Some typical values of the energy gap are 0 eV for trinickel silicide (Ni₃Si), 0 eV for YbNi₂Ge₂, 0 eV for CeNi₂, 0.15 eV for HoNiSb, 0 eV for CeNi₉Si₄ and 0 eV for YNiGe₃.